Eg(Na2W4O13) = 3.1 eV.

For Zn3WN4, the forbidden gap is 4.0 eV.

For RbWTaO6, Eg = 3.8 eV.

Another example is BiFeWO6, with a forbidden gap of around 2.35 eV.

The forbidden gap of Bi4MoWO12 (2.59 eV) is narrower than that of Zn0.4Mg0.6WO4 (4.76 eV).

For Bi2Mo0.94W0.06O6, Eg = 2.56 eV.

CuBi(WO4)2 has a forbidden gap of approximately 1.8 eV.

For W2C, the forbidden gap is zero.

For MgWO4, the forbidden gap is approximately 4.06 eV.